Energy gap
- CeRu4As12: 0.1 eV
- Cs3BAs2: 1.8 eV
- EuAu5: 0 eV
- LaIn4Au2: 0 eV
- K2Au4CdS4: 2.79 eV
- RbAu(IO3)4: 2.5 eV